Table 1. Energy gap of some solids
Material	Eg (eV)
Ba2ThS6	2.46
Ba2NiWO6	3.2